Mg2GeSe4's gap is around 2.02 eV.

Take the gap of Mg3As2 to be 2.6 eV.

AgMg3 has a gap of 0 eV. It is a metal.

Take the gap of Mg2Ge0.4Si0.6 to be about 0.75 eV.